Potassium calcium niobate (KCa₂Nb₃O₁₀) is a wide-gap material. Its band gap is around 3.5 eV. Take the band gap of Sr₂Co(BO₃)₂ to be about 3.5 eV. For Ti0.99Cu0.01O2, the band gap is about 3.08 eV. The conduction band of Nd₃WO₆Cl₃ lies 3.66 eV above its valence band. The band gap is 4.46 eV in Ga₄B₂O₉, against 1.9 eV in YZnAsO. Hafnium(IV) oxide has a 5.8 eV band gap. With a band gap of 4.0 eV, tantalum(V) oxide is a wide-gap material. The accepted value for the band gap of BaAlBO₃F₂ is around 7.52 eV. Diboron trioxide (B₂O₃) is an insulator. Its band gap is 9.0 eV.